Reported measurements

[experimental] Sc2Si2O7 (C2/m, powder): Approximate Y content x in Sc2-xYxSi2O7 (x from 0 to 2) at which 29Si NMR shows a local change in the configuration of the Si tetrahedron, while X-ray diffraction shows a complete beta-phase solid solution at 1300 °C with unchanged long-range order: value = 1.15 Y atoms per formula unit